It takes 1.6 eV to lift an electron across the gap of Sn2SbS1.8Se0.2I3.

SrZnGeS4 is characterized by a gap of approximately 3.63 eV.

The accepted value for the gap of CsCdAuS2 is 3.06 eV.

It takes 2.8 eV to lift an electron across the gap of Dy3GaS6.

For SnS1.25Se0.75, the gap is approximately 1.71 eV.

Ba5In4Te4S7 is a semiconductor whose gap is 2.13 eV.

Na2Zn2S3 is a wide-gap material whose gap is approximately 3.6 eV.

La0.92Bi1.08S3 is characterized by a gap of about 0.98 eV.

For holmium(III) sulfide (Ho2S3), the gap is approximately 2.58 eV.

Rb6Ta4S25 is known to have a gap of 2.35 eV.